Values from experiment

As measured, AlPO4 (P3221, for light of 2,000 nm polarised in the basal plane, by minimum deviation in a prism, on a single crystal) is found to have a refractive index of 1.503.
As measured, CsClO4 (Pnma, powder, at 589 nm, greatest principal value) is found to have a refractive index of 1.479.
As measured, Ag3SbS3 (R3c, at 671 nm, in the basal plane) is found to have a refractive index of 3.084.
C2H10N2O5 (P21212, at 589 nm, middle principal value) was studied experimentally, and its refractive index equals 1.547.
As measured, NH4Br (Pm-3m, at 589 nm) is found to have a refractive index of 1.71.
As measured, InP (F-43m, at 10000 nm) is found to have a refractive index of 3.05.
Na2SO4 (Fddd, at 589 nm, middle principal value) was studied experimentally, and its refractive index equals 1.477.
BO3H3 (P-1, at 589 nm, greatest principal value) was studied experimentally, and its refractive index equals 1.459.
Ba0.7Sr0.3TiO3 (P4mm, film, at 632 nm, tetragonal perovskite) was studied experimentally, and its refractive index equals 2.42.
Al0.666Ga0.334N (P63mc, at 632.8 nm, wurtzite (hexagonal), in the basal plane) was studied experimentally, and its refractive index equals 2.174.
As measured, InP (F-43m) is found to have a refractive index of 3.1.
As measured, N2H8SiF6 (Fm-3m, at 589 nm) is found to have a refractive index of 1.369.